The gap is 0 eV for Mo3C2, 0 eV for YC2, 4.32 eV for ZnCN2 and 2.1 eV for C4H19Cs19Hg7N4Se19.